| Crystal | Energy gap (eV) |
|---|---|
| YCo3B2 | 0 |
| Y2NiMnO6 | 1.68 |
| Bi2YO4Cl | 2.5 |
| Y4O4Se2.83 | 1.28 |
| Y | 0 |
| Sr2YTaO6 | 4.7 |
| Y2Ti2O5S2 | 1.9 |
| YbS | 1.0 |
| YbTe | 1.8 |
| YbAgGe | 0 |